Some typical values of the energy gap are 3.25 eV for sodium tetrathiostannate (Na₄SnS₄), 1.41 eV for SnS0.34Se1.66, 0 eV for Nb₃Sn₂, 0 eV for Y₂Rh₃Sn₅, 2.05 eV for AgIn0.95Sn0.05O2 and 1.98 eV for Cu2ZnSn0.3Ge0.7S4.